The valence and conduction bands of La₃Sb₄Au₃ are separated by 0.15 eV.

The band gap of LaAl₃Pd₂ is 0 eV, as it is metallic.

BaLa₄Ti₄O₁₅ (Eg = 3.85 eV) is a wide-gap material.

LaRhSn is a metal (Eg = 0 eV).